| Compound | Energy gap (eV) |
|---|---|
| Al2Pt | 0 |
| Cs2PtBr6 | 1.88 |